Cu0.645Ga0.615Ge0.38S2 possesses a band gap of 2.28 eV.

GaAs0.2Sb0.8 exhibits a band gap of 0.68 eV.